Mo6Te6I2 has a bandgap of 0 eV. It is a metal.

$E_g$(zirconium pentatelluride) = 0.07 eV.

The accepted value for the bandgap of Ba2CdTeO6 is 3.3 eV.

VAl(TeO4)2 possesses a bandgap of 2.9 eV.

Lanthanum tritelluride has no bandgap: it is a metal.

What is the bandgap of Pt3Te4? It has none, as it is a metal.